CaLa4Ti4O15
Bandgap: 3.79 eV

CaAl2S4
Bandgap: 4.63 eV

Ca3Mn2O7
Bandgap: 1.29 eV

Ca3Cu2O4Cl2
Bandgap: 1.4 eV

Ca
Bandgap: 0 eV

CaKFe4As4
Bandgap: 0 eV

Ca2MgSi2O7
Bandgap: 7.0 eV

Ca3GeO
Bandgap: 0.8 eV

Ca2.5Sr0.5Ti2O7
Bandgap: 3.9 eV

Ca6SiGeO2
Bandgap: 0.84 eV